Measured properties

Nd (P63/mmc): Néel temperature (onset of antiferromagnetic order, mainly on the hexagonal sites) of pure dhcp Nd with no La, the reference point of a Nd-La series in which it falls nearly linearly with La content | lab-measured | value 19 K
Zr2Ni (I4/mcm, polycrystal): Bulk superconducting transition temperature from heat capacity with Fe on 50% of the Ni sites of Zr2Ni (undoped Zr2Ni shows no bulk transition above 1.8 K) | lab-measured | value 2.5 K
CrSiTe3 (R-3): Ferromagnetic Curie temperature of CrSiTe3 with 76% of the Si replaced by Ge, from magnetisation in 0.1 T along c; up from 33 K undoped | lab-measured | value 51 K
GdBi (Fm-3m, film): Néel temperature (antiferromagnetic, type II in the bulk) of an epitaxial GdBi(111) film on BaF2(111) with about 0.2% lattice strain (the (111) spacing is expanded, which implies in-plane compression); the unstrained bulk crystal orders at 28 K. The source does not attribute the difference to strain | lab-measured | value 30 K
MnTe (P63/mmc, polycrystal): Néel temperature (A-type antiferromagnetic order) of MnTe doped with a nominal 5% Li, lowered from 305.9 K in undoped MnTe by the same method | lab-measured | value 290.3 K
Sc (P63/mmc): Temperature at which hcp scandium transforms to bcc on heating at ambient pressure, where the two phases have equal free energy (hcp is stable below it, bcc above it up to melting at 1812 K) | lab-measured | value 1607 K
V2CoO4 (Fd-3m): Ferrimagnetic ordering temperature of nominal CoV2O4, with no deliberate Co-on-V antisites, the reference for Co-rich Co1+xV2-xO4 | lab-measured | value 150 K
Rb2MnF4 (I4/mmm): Antiferromagnetic ordering (Néel) temperature, about 64 K, of Rb2MnF4 with half of the Mn randomly replaced by Ni (Rb2Mn0.5Ni0.5F4); a second-order transition to 3D order built from simple square antiferromagnetic layers | lab-measured | value 64 K
Dy (P63/mmc, polycrystal): Magnetic ordering temperature of Dy in the alpha-Sm-type (R-3m) phase at 10.8 GPa, assigned here as inhomogeneous ferromagnetic order (the same group later reported antiferromagnetic reflections in this phase); hcp Dy at ambient pressure orders as a helical antiferromagnet at 176 K and as a ferromagnet at 87 K | lab-measured | value 59 K
GaFeCo2 (Fm-3m, polycrystal): Ferromagnetic Curie temperature of L21 Co2CrGa, the end member with all of the Fe replaced by Cr (down from 1093 K in Co2FeGa) | lab-measured | value 495 K
Ba(NiAs)2 (I4/mmm): Onset temperature on cooling of the structural transition of BaNi2As2 from tetragonal to the low-symmetry phase (indexed as triclinic) under 2.4 GPa; it is 135 K at ambient pressure | lab-measured | value 120 K
LiTaO3 (R3c): Ferroelectric Curie temperature of congruent LiTaO3 with no Nb, the reference point of a series in which Nb replaces Ta | lab-measured | value 873 K
FePt3 (Pm-3m): Approximate temperature below which Cu3Au-ordered Fe(PdxPt1-x)3 with x near 0.6 (about 60% of the Pt replaced by Pd) changes on cooling, rapidly but continuously, from a collinear ferromagnet to a canted ferrimagnet whose two Fe sublattices are arranged as in antiferromagnetic FePt3 | lab-measured | value 140 K
Na2IrO3 (C2/m): Long-range antiferromagnetic (zigzag) ordering temperature of undoped Na2IrO3 (x = 0); replacing as little as 5% of the Ir by Ru turns this order into a spin glass | lab-measured | value 15 K
CuGeO3 (Pmma): Onset temperature of short-range spin-Peierls order (dimerization of the Cu chains) in CuGeO3 with 3.2% of the Cu replaced by Mg, against 13.3 K for long-range order undoped | lab-measured | value 8 K
YB6 (Pm-3m): Einstein temperature of the low-energy yttrium vibration under hydrostatic pressure of 28 kbar, up from 87.4 K at ambient pressure, inferred from a Bloch-Grüneisen fit to the measured resistivity | lab-measured | value 102 K